Laboratory data

## LaLuO3 (Pnma, from the absorption and Stokes shift)
Measured results
Ce3+ emission energy: 2.72 eV